Band-gap energy
- KGaGeSe4: 2.32 eV
- SrGa2S4: 4.4 eV
- AgGaTe2: 1.32 eV
- MgGa2Se4 (I-4): 2.96 eV
- GaV: 0 eV
- Zn3Ga2Te6: 1.53 eV
- Li0.5Zn0.5Ge1.5Ga0.5N3: 3.27 eV
- CuGa3S5: 2.4 eV
- Co2FeGa: 0 eV
- CuGaSe2: 1.68 eV